The accepted value for the bandgap of Pu2TeO2 is 0.65 eV. The bandgap of Ba2YInTe5 is around 1.36 eV. FeSb2Te is a narrow-gap material with a bandgap of 0.27 eV. NdTe2 is characterized by a bandgap of 0.48 eV. How wide is the bandgap in Cd0.9Zn0.1Te? It's 1.57 eV. Cd0.9716Zn0.0284Te exhibits a bandgap of approximately 1.53 eV. Sb2Te3 is a narrow-gap material with a bandgap of 0.3 eV. The bandgap of Cd0.277Hg0.723Te is around 0.2 eV. With a bandgap of around 3.3 eV, Rb2Te is a wide-gap material. For Tl2GeTe5, the bandgap is 0.17 eV.